What is the band gap of HgSb4S8? It is around 1.68 eV.

Consider PbBi0.4Sb1.6Te4, which has a band gap of 0.16 eV.

The valence and conduction bands of RbSb are separated by approximately 0.88 eV.

LaPd2Sb2 has no band gap: it is a metal.

TmSbPd and Ca3AlSb3 have band gaps of 0.09 and 0.65 eV, respectively.

CrSbS3 (Eg = 0.9 eV) is a semiconductor.

Take the band gap of In0.14Ga0.86Sb to be approximately 0.55 eV.

What is the band gap of Ag3SbS3? It is about 1.8 eV.

The conduction band of Cs3Sb lies 1.6 eV above its valence band.